Table 8. Band gap of some solids
Material	$E_g$ (eV)
Cd0.9Be0.1Te	1.72
Hg0.8Cd0.2Te	0.17
Cd(InTe2)2	1.15
Tl4CdI6	2.8
CsCdCeSe3	2.4
Li2CdGeSe4	2.5